Band gap
- Ce2SiS5: 2.34 eV
- CsCuCe2S6: 2.0 eV
- Ce(AgGe)2: 0 eV
- CeNi5: 0 eV
- cerium niobate (CeNbO4): 3.25 eV
- KCuCe2S6: 1.8 eV
- CeFe4P12: 0.13 eV
- CeIn2Ni9: 0 eV
- dicerium trioxide: 2.4 eV
- Ce3Br(SiS4)2: 2.82 eV